Bandgap
- Zr5Ge3: 0 eV
- Ba3Zr2S7: 1.28 eV
- Zr3Sn: 0 eV
- Zr4Pd2O: 0 eV
- ZrNb6: 0 eV
- Zr2Ir: 0 eV
- Zr5Re24: 0 eV
- Zr3Ir: 0 eV
- Ti0.25Zr0.75: 0 eV
- Zr2SC: 0 eV